lutetium vanadate
Bandgap: 3.8 eV

Sr₂MnGe₂O₇
Bandgap: 3.5 eV

Ba1.9Eu0.1MgSi2O7
Bandgap: 6.89 eV

silver dimolybdate (Ag₂Mo₂O₇)
Bandgap: 2.63 eV

K₂HC₃N₃O₃
Bandgap: 4.94 eV

DyMn₂O₅
Bandgap: 1.78 eV